Eg(Eu(MgBi)2) = 0.3 eV.

With a gap of 1.26 eV, Eu4O4Se3 is a semiconductor.